Table 6. Bandgap of some solids
Material	$E_g$ (eV)
ThNi5	0
NiPSe3	1.2
CeNi5	0
Nb4NiSi	0
ZrNiSn	0.46
Ni21Zr8	0